Experimental results

[measured] SiO2 (Cc, at 589 nm, middle principal value): refractive index = 1.5
[measured] Al0.66Ga0.34N (P63mc, at 632.8 nm, in the basal plane): refractive index = 2.2